Experimental results

| formula | melting point [K], measured |
|---|---|
| Ce2O3 (Im-3m) | 2483 |
| Tl5Te3 (I4/mcm, polycrystal) | 723 |
| Yb2Si2O7 (C2/m, by differential thermal analysis) | 2182 |
| Sm2O3 (Im-3m) | 2608 |
| Ag8GeS6 (F-43m) | 1231 |
| AgBiS2 (Fm-3m) | 1073 |
| Nd26Ru8In9 (P4/mbm, polycrystal) | 1085 |
| Pa (Fm-3m, polycrystal) | 1835 |
| ThS (Fm-3m, polycrystal) | 2608 |
| Ta (Im-3m) | 3290 |
| NaTaO3 (Pm-3m) | 2083 |
| CuGd (Pm-3m) | 1103 |
| Th2Zn17 (R-3m) | 1288 |
| PbF2 (Fm-3m) | 1095 |
| Cu7PS6 (F-43m) | 1327 |
| AgInP2Se6 (P-31c) | 946 |
| Cr3(PO4)2 (P21/c) | 1623 |
| ZrAl2 (P63/mmc) | 1897 |
| NaY(WO4)2 (I41/a) | 1483 |
| C6H14 (P-1) | 177.9 |
| C20H14N2O2S4 (P21/c) | 572 |
| Ce (Im-3m) | 1071 |
| Cs2FeP2Se6 (P21/c, powder) | 1042 |
| Nb5Si3 (I4/mcm) | 2793 |